| compound | value [1e-4 A/K], measured |
|---|---|
| SiO2 (P3121, 301 to 503 K): Thermal expansion of SiO2 in the P41212 structure (low cristobalite) instead of quartz: slope da/dT of the a lattice constant, from a linear fit between room temperature and about 230 degC with a = 4.976 A at 0 degC (the phase's own slope, not a difference from quartz; positive means expansion on heating) | 0.973 |